SmSF has a 2.53 eV band gap. Take the band gap of Ba2SnS3F2 to be 3.21 eV. Another example is LaS0.108Se0.892F, with a band gap of 2.23 eV. With a band gap of 4.31 eV, Sn3PO4F3 is a wide-gap material. E_g(EuZrS3) = 1.09 eV. Eu3S4 has a 1.7 eV band gap.